With a band gap of around 7.56 eV, lithium metaborate is an insulator. Na2Te3Mo3O16 is characterized by a band gap of about 2.95 eV. The band gap of Ti3GaO is 0 eV, as it is metallic. How wide is the band gap in yttrium orthoniobate (YNbO4)? It's 4.4 eV. The band gap in Al2O3 (sapphire) amounts to 9.0 eV. Ti0.9375V0.0625O2 exhibits a band gap of 2.91 eV.